Some typical values of the band gap are 1.55 eV for EuCu2SnSe4 and 1.79 eV for EuErCuSe3.